Band gap
- yttrium sesquioxide (Y2O3): 5.6 eV
- Ba2YInSe5: 2.31 eV
- YMoB4: 0.28 eV
- BiYWO6: 2.71 eV
- Cs2NaY0.997Ce0.003Br6: 6.16 eV
- YMn2O5: 1.21 eV